The band gap of CdSiP₂ is about 2.2 eV. Cu2.06Zn1.02Ge0.57Si0.41Se4 (Eg = 1.54 eV) is a semiconductor. The band gap of ZrRuSi is 0 eV, as it is metallic. LaPd₂Si₂ is metallic, so its band gap is 0 eV.